| Compound | Gap (eV) |
|---|---|
| LiNb0.75Ta0.25O3 | 4.1 |
| Nb₆C₅ | 0 |